The energy gap in SrCdGeS4 amounts to 2.6 eV.

Sr2MnGe2O7 has a wider energy gap (3.5 eV) than strontium plumbate (1.76 eV).

The accepted value for the energy gap of SrSiN2 is 4.2 eV.

SrAuSi3 is a metal (E_g = 0 eV).

What is the energy gap of Sr0.25Pb1.75GeSe4? It is about 1.45 eV.